Sb4Br2O5
Forbidden gap: 3.4 eV

Cd0.5Ca0.5O
Forbidden gap: 2.83 eV

YSeBO2
Forbidden gap: 3.45 eV

Ca2FeClO3
Forbidden gap: 2.19 eV